Energy gap
- CeCu₂Ge₂: 0 eV
- CePd₂In: 0 eV
- cerium dioxide: 3.2 eV
- ZnCe₆Si₂S₁₄: 1.8 eV
- CePtSi₂: 0 eV
- CeIr₅: 0 eV
- CeAl₃Ni₂: 0 eV
- cerium diantimonide: 0 eV
- CeErS₃: 1.3 eV
- Ce(AgGe)₂: 0 eV